- MgH2SO5 (C2/c, to a triclinic structure): transition pressure (experimental) 2.7 GPa
- CaWO4 (I41/a, to the fergusonite structure, at room temperature, by x-ray diffraction, on a powder): transition pressure (experimental) 11 GPa
- COS (R3m, to a Cm phase of bent molecules, at room temperature, by x-ray diffraction, on a polycrystal): transition pressure (experimental) 9 GPa
- Li2IrO3 (Fddd, roughly, to a monoclinic C2/c structure, at room temperature, by Raman scattering, on a single crystal): transition pressure (experimental) 4.1 GPa